Reported measurements

Q: What unit cell has been measured for Zn3BPO7 (P-6, 294 K)?
A: a = 8.462 Å, c = 13.069 Å, 11.26 Å³ per atom.

Task: give the experimental result for KAu4In2 (I4/mcm, 293 K).
Answer: unit cell a = 8.668 Å, c = 8.368 Å

Q: What unit cell has been measured for Co1.3MnGa1.7 (Fm-3m)?
A: a = 5.831 Å.

Task: give the experimental result for CdH4C3SIN3 (P21/c, 296 K).
Answer: unit cell 15.80 Å³ per atom

Q: What unit cell has been measured for MnHC5O5 (C2/c)?
A: 15.38 Å³ per atom.

Task: give the experimental result for ErAl7.6Fe4.4 (I4/mmm).
Answer: unit cell a = 8.64 Å, c = 5.016 Å

Task: give the experimental result for ZnSiP2 (I-42d).
Answer: unit cell a = 5.4 Å, c = 10.44 Å

Task: give the experimental result for Ca10AgP7O28 (R3c, 293 K).
Answer: unit cell a = 10.437 Å, c = 37.338 Å, 12.76 Å³ per atom

Task: give the experimental result for Ti2.8Zr2.2Sn3 (P63/mcm).
Answer: unit cell a = 8.247 Å, c = 5.612 Å

Q: What unit cell has been measured for HfN (Fm-3m, rocksalt)?
A: a = 4.521 Å.

Task: give the experimental result for Ba2CaReO6 (Fm-3m, 295 K).
Answer: unit cell a = 8.371 Å

Q: What unit cell has been measured for SrNdCuS3 (Pnma, Eu2CuS3 type, orthorhombic, Pnma setting)?
A: a = 10.569 Å, b = 4.007 Å, c = 12.89 Å.

Task: give the experimental result for MnCd4Te5 (F-43m).
Answer: unit cell a = 6.454 Å

Task: give the experimental result for Al1.9Ga0.1O3 (R-3c, corundum (alpha), hexagonal setting).
Answer: unit cell a = 4.766 Å, c = 13.006 Å

Task: give the experimental result for CaFeAsF (P4/nmm, powder, tetragonal 1111 (ZrCuSiAs type), 300 K).
Answer: unit cell c = 8.595 Å

Q: What unit cell has been measured for C2H5ON2 (C2/c, 296 K)?
A: 9.58 Å³ per atom.